Laboratory data

TiO2 (Pbca, powder, 971 K): Enthalpy of transformation of brookite (Pbca) to rutile at 971 K, H(rutile) minus H(brookite) per mole of TiO2, uncertainty 0.09; negative means rutile lies lower (the same study gives -0.78 kcal/mol for anatase to rutile) by measurement -> value -0.17 kcal/mol